Take the gap of CuRhO₂ to be around 1.9 eV.

Rh₂Y₃ has a gap of 0 eV. It is a metal.